[measured] HfO2 (P21/c, powder): Upper bound on how much Si substitutes for Hf in monoclinic HfO2 made by solid-state reaction of the oxides: the substitution limit lies below this amount, and the excess Si appears as cristobalite SiO2: value = 9 at.% Si